Ga0.6In1.4Se3
Bandgap: 2.09 eV

Zr₂SeC
Bandgap: 0 eV